The valence and conduction bands of Zn(OH)F are separated by 3.6 eV.

ZnF2 has an energy gap of around 7.0 eV.

For SrFBiS2, the energy gap is 1.07 eV.

Cs2AgF4 possesses an energy gap of 2.2 eV.

KCaF3 has a 10.86 eV energy gap.

The energy gap in Sr2SnSe3F2 amounts to approximately 2.24 eV.